Reported measurements

formula	value (measured) [1e-6 eV/bar]
PbSe (Fm-3m, 4 K): Hydrostatic pressure coefficient dEg/dP of the direct band gap at L of rock-salt PbSe at 4 K (negative: the gap narrows under compression)	-8.7
PbSe (Fm-3m, 77 K): Hydrostatic pressure coefficient dEg/dP of the direct band gap at L of rock-salt PbSe at 77 K (negative: the gap narrows under compression)	-8.6